For Pb₃P₂S₈, the band gap is 2.4 eV. Ga1.04In0.96P2 has a 1.9 eV band gap. What is the band gap of Rb₂AgPS₄? It is 2.6 eV. NiPSe₃ has a 1.2 eV band gap. CdSiP₂ has a 2.2 eV band gap. How wide is the band gap in In₃As₂P? It's around 0.7 eV.